The gap of PrNi₂B₂C is 0 eV, as it is metallic.

NiMoO₄ (C2/m) exhibits a gap of 2.2 eV.

Y₂Ni₇ has a gap of 0 eV. It is a metal.

The gap of NbNi₂Sn is 0 eV, as it is metallic.

How wide is the gap in NiOOH? It's approximately 1.75 eV.

LaNiAsO has no gap: it is a metal.